The conduction band of K2SbF2Cl3 lies about 4.01 eV above its valence band.

PbBi0.4Sb1.6Te4 and Mn(SbO2)2 have gaps of 0.16 and 2.65 eV, respectively.

The gap in Cs2Sb2Sn3S10 amounts to 2.34 eV.

Mg3Sb1.5Bi0.5 (E_g = 0.28 eV) is a narrow-gap material.

What is the gap of Al0.8Ga0.2Sb? It is around 1.49 eV.